Tl2Sn(AsS3)2
Gap: 1.68 eV

CuTlTe2
Gap: 0.9 eV

thallium pentasulfide
Gap: 1.5 eV

thallium(III) oxide (Tl2O3)
Gap: 1.4 eV

Tl2Hg3Te4
Gap: 0.9 eV

Tl3NbS4
Gap: 2.58 eV

thallium tetrathiophosphate (Tl3PS4)
Gap: 2.2 eV

Tl3TaS4
Gap: 2.6 eV

TmNiSb
Gap: 0.26 eV

thulium(III) oxide
Gap: 5.4 eV